The energy gap is 0 eV for BaSn5, 2.3 eV for Nb2Sn2O7, 1.57 eV for BaCu2Ge0.3Sn0.7Se4, 0.82 eV for Ag8SnSe6, 2.16 eV for Rb2Sn2S8 and 0 eV for Sn (white).